CuGa0.3Al0.7O2 has a band gap of around 2.1 eV.

Another example is La2Co2Se2O3, with a band gap of 1.4 eV.

SrCaTa2(NO2)2 is a semiconductor whose band gap is around 2.35 eV.

NiCr2O4's band gap is 1.8 eV.

NaV2O5 is a semiconductor. Its band gap is 0.9 eV.

Li3VO4 is a wide-gap material with a band gap of 3.87 eV.